Consider TiSe₂, which has a forbidden gap of 0.08 eV. AgIn₅Se₈ is a semiconductor whose forbidden gap is approximately 1.1 eV. Tl₄PbSe₃ is a narrow-gap material. Its forbidden gap is 0.34 eV. Hf₃SeS₅ (E_g = 1.73 eV) is a semiconductor. The forbidden gap of BaHgSe₂ is 1.56 eV. Take the forbidden gap of Bi₂TeSe₂ to be about 0.25 eV. CsZnYSe₃ possesses a forbidden gap of 2.41 eV. The forbidden gap of Hg0.316Cd0.684Se is 1.03 eV. Al₂Se₃ has a 3.1 eV forbidden gap. How wide is the forbidden gap in Ba₃SiSe₅? It's 2.58 eV.